BaHf0.64Zr0.36S3
Band-gap energy: 1.96 eV

CdAg₂(PS₃)₂
Band-gap energy: 2.49 eV

Dy₃GaS₆
Band-gap energy: 2.8 eV

K₂ZnS₂
Band-gap energy: 3.9 eV

LiGaSiS₄
Band-gap energy: 4.11 eV

Ba₂ThCu₂S₅
Band-gap energy: 1.86 eV